Measured properties

In the laboratory, Al2SiO5 (Pnma) shows a unit cell of a = 7.675 Å, b = 5.775 Å, c = 7.486 Å, 10.37 Å³ per atom.
According to lab measurements, Zr(WO4)2 (P213, 302 K) has a unit cell of a = 9.155 Å.
In the laboratory, MgAl2O4 (Fd-3m, ceramic, cubic spinel, 300 K) shows a unit cell of a = 8.085 Å.
In the laboratory, Tb3CoGaS7 (P63, 173 K) shows a unit cell of a = 9.622 Å, c = 6.097 Å.